{"formula": "VSe2 (P-3m1, film, 1 layer, 77 K)", "source": "measured", "unit cell": "a = 3.4 Å"}
{"formula": "NaPN2 (I-42d)", "source": "measured", "unit cell": "a = 4.972 Å, c = 6.976 Å, 10.78 Å³ per atom"}
{"formula": "TiNbO4 (P42/mnm)", "source": "measured", "unit cell": "a = 4.743 Å"}
{"formula": "H9C6BrN4O (P-1, 223 K)", "source": "measured", "unit cell": "10.99 Å³ per atom"}